Measured properties

Experiment gives HoVO4 (I41/amd, to the scheelite type, under quasi-hydrostatic pressure, at room temperature, by x-ray diffraction, on a powder) a transition pressure of 8.2 GPa.
Experiment gives CrSiTe3 (R-3, roughly, to a phase fitted as R3, at room temperature, by synchrotron x-ray diffraction, on a powder) a transition pressure of 7 GPa.
Experiment gives ScF3 (Pm-3m, to a rhombohedral phase with tilted octahedra, at room temperature) a transition pressure of 0.7 GPa.